Reported measurements

Researchers measured Cs2NaMoCl6 (Fm-3m) and found that its unit cell is a = 10.413 Å.

When Fe2.6Ti0.4O4 (Fd-3m) is measured, the unit cell is a = 8.441 Å.

Researchers measured K2U3MnO11 (R-3c, 296 K) and found that its unit cell is a = 6.828 Å, c = 36.835 Å, 14.58 Å³ per atom.

When CeZn11 (I41/amd, 293 K) is measured, the unit cell is a = 10.659 Å, c = 6.863 Å, 16.24 Å³ per atom.

When VMo (Im-3m) is measured, the unit cell is a = 3.092 Å.

Researchers measured K2EuPWO8 (Ibca, 293 K) and found that its unit cell is a = 6.986 Å, b = 12.295 Å, c = 19.743 Å, 16.31 Å³ per atom.

Researchers measured K2SnCl6 (Fm-3m) and found that its unit cell is a = 9.988 Å.

When YbZn2 (Imma) is measured, the unit cell is a = 4.573 Å, b = 7.325 Å, c = 7.569 Å, 21.13 Å³ per atom.

Researchers measured Zn0.88Pb0.12Cr2Se4 (Fd-3m, doped, cubic spinel, 293 K) and found that its unit cell is a = 10.496 Å.

When SnS0.08Se0.92 (Pnma) is measured, the unit cell is a = 11.499 Å, b = 4.154 Å, c = 4.437 Å.

When Zr0.99Ti0.01O2 (P21/c) is measured, the unit cell is a = 5.149 Å, b = 5.204 Å, c = 5.323 Å.

When C6H12O6Re2S2 (P-1, 173 K) is measured, the unit cell is a = 6.044 Å, b = 7.345 Å, c = 7.84 Å.

When TaAs (I41md) is measured, the unit cell is a = 3.436 Å, c = 11.644 Å.

When H10C5N2O2 (P21/c, 296 K) is measured, the unit cell is 9.00 Å³ per atom.

Researchers measured Pb2SnSbO6.5 (Fd-3m) and found that its unit cell is a = 10.565 Å.

Researchers measured KC4O2N2H3S (P2/c, 296 K) and found that its unit cell is 12.06 Å³ per atom.

When C19Cr2Fe3O19Sb2 (P-1, 293 K) is measured, the unit cell is a = 9.105 Å, b = 10.458 Å, c = 16.242 Å.

Researchers measured LaAu0.991Sb2 (P4/nmm) and found that its unit cell is a = 4.434 Å, c = 10.472 Å.

Researchers measured CdSe (P63mc, film) and found that its unit cell is a = 4.295 Å, c = 7.03 Å.

When Nd2Be2GeO7 (P-421m, powder, 295 K) is measured, the unit cell is c = 4.889 Å.

Researchers measured H3C3N3O2 (P21/c, 293 K) and found that its unit cell is 10.87 Å³ per atom.

When EuAg4In8 (I4/mmm, 296 K) is measured, the unit cell is a = 9.794 Å, c = 5.749 Å.

When CdC2N4H8S2Cl2 (Pmn21, 293 K) is measured, the unit cell is a = 13.11 Å, b = 5.813 Å, c = 6.482 Å, 13.00 Å³ per atom.

When KNdS2O8 (P21/c) is measured, the unit cell is 13.61 Å³ per atom.

Researchers measured KSr4B3O9 (Ama2, 296 K) and found that its unit cell is a = 11.025 Å, b = 11.977 Å, c = 6.872 Å, 13.34 Å³ per atom.

When TlGaTe2 (I4/mcm) is measured, the unit cell is c = 6.865 Å.

Researchers measured PrCuGe (P6/mmm) and found that its unit cell is a = 4.288 Å, c = 3.942 Å.

Researchers measured C6H6Cl2HgNO (P-1, 150 K) and found that its unit cell is 12.86 Å³ per atom.

Researchers measured ZrO2 (P21/c) and found that its unit cell is 12.10 Å³ per atom.

When Na6S2ClO8F (Fm-3m) is measured, the unit cell is a = 10.071 Å, 14.19 Å³ per atom.

Researchers measured MnH9C6SNO6 (P21/c, 293 K) and found that its unit cell is 10.19 Å³ per atom.

Researchers measured KDy(CO3)2 (C2/c) and found that its unit cell is a = 8.538 Å, b = 9.491 Å, c = 6.945 Å.